Laboratory data

## H9C3SBr (P21/m, 293 K)
Experimental results
unit cell: 11.15 Å³ per atom

## LiFeAs (P4/nmm, 90 K)
Experimental results
unit cell: a = 3.77 Å, c = 6.319 Å

## C16H24Cl2N2O4 (P-1)
Experimental results
unit cell: a = 5.124 Å, b = 8.706 Å, c = 10.451 Å

## Be3Fe4Si3SO12 (P-43n)
Experimental results
unit cell: a = 8.218 Å, 12.07 Å³ per atom

## PH10C5N3O4 (C2/c, 293 K)
Experimental results
unit cell: 9.80 Å³ per atom

## K8SnSb4 (Fd-3m)
Experimental results
unit cell: a = 16.279 Å, 41.48 Å³ per atom

## MnNiO3 (R-3, nanostructure)
Experimental results
unit cell: a = 4.921 Å, c = 13.658 Å

## Sr2InReO6 (P21/c, powder, 4 K)
Experimental results
unit cell: a = 5.689 Å, b = 5.713 Å

## HfCu2In (Fm-3m)
Experimental results
unit cell: a = 6.351 Å

## EuGaO3 (Pnma, 295 K)
Experimental results
unit cell: c = 5.351 Å

## Tb2O2CN2 (P-3m1, powder, 295 K)
Experimental results
unit cell: a = 3.75 Å, c = 8.202 Å

## Li2VO2F (Fm-3m)
Experimental results
unit cell: a = 4.118 Å

## C9H10Cl2CuN2 (P-1, 298 K)
Experimental results
unit cell: 12.22 Å³ per atom

## S (Fddd, powder, orthorhombic alpha, 100 K)
Experimental results
unit cell: a = 10.376 Å, b = 12.726 Å, c = 24.427 Å

## TmAgTe2 (P-421m, polycrystal)
Experimental results
unit cell: a = 7.083 Å, c = 4.53 Å

## BaTiS3 (P63/mmc)
Experimental results
unit cell: a = 6.756 Å, c = 5.798 Å, 22.92 Å³ per atom